| Crystal | Eg (eV) |
|---|---|
| Th3Al2 | 0 |
| ThNi5 | 0 |
| Nb0.1Ti0.9 | 0 |
| SnZr0.58Ti0.42Se3 | 0.78 |
| titanium disilicide | 0 |
| potassium hexatitanate (K2Ti6O13) | 3.5 |
| Pb2Ti4O9F2 | 3.0 |
| Ti0.2Ta0.8S2 | 0 |
| samarium dititanate | 3.5 |
| TiRh | 0 |